The band gap is 5.5 eV in NaSc(SeO3)2, against 3.0 eV in Mg(ScS2)2. Sc6FeTe2 is a metal (Eg = 0 eV). The band gap of B4Ru4Sc is 0 eV, as it is metallic. What is the band gap of scandium (Sc)? It has none, as it is a metal. Scandium nickel borocarbide (ScNi2B2C) is a metallic conductor, and has no band gap. Scandium monophosphide (ScP) is characterized by a band gap of approximately 1.1 eV. The band gap in scandium orthovanadate (ScVO4) amounts to approximately 3.49 eV. Scandium arsenide (ScAs) has no band gap: it is a metal. Scandium monosilicide (ScSi) is a metallic conductor, and has no band gap.